Band gap
- Dy4Ti(SeO)4: 0.31 eV
- Pb0.88Ge0.12Se: 0.28 eV
- Cd4GeSe6: 1.77 eV
- copper antimony diselenide (CuSbSe2): 1.1 eV
- SnS0.3Se0.7: 0.91 eV
- Pb2NbO2(SeO3)2Cl: 3.67 eV